Lanthanum dititanate (La2Ti2O7) has a band gap of 3.8 eV.

Ca2.5Sr0.5Ti2O7 has a wider band gap (3.9 eV) than titanium oxyfluoride (2.97 eV).

Hf0.3Ti0.7Se2 is a narrow-gap material with a band gap of approximately 0.1 eV.

Tetratitanium heptaoxide's band gap is about 0.25 eV.

The accepted value for the band gap of yttrium titanium oxysulfide is 1.9 eV.

Ti3Se4 is metallic, so its band gap is 0 eV.

LiCu3TiSe4 ($E_g$ = 1.86 eV) is a semiconductor.

What is the band gap of Re24Ti5? It has none, as it is a metal.

With a band gap of approximately 2.81 eV, Ti0.95Zr0.05O2 is a semiconductor.